Table 9. Bandgap of some solids
Material	E_g (eV)
cesium tin chloride	2.8
caesium iodide (CsI)	6.2
CsAgSe4	1.63
CsTe2O6	1.36